It takes around 3.4 eV to lift an electron across the energy gap of Sb₄Cl₂O₅. The conduction band of SbI₃(S₈)₃ lies 2.52 eV above its valence band.